Values from experiment

composition & method & unit cell \\
\hline
Ce3ZrO8 (Fm-3m) & experiment & a = 5.353 Å \\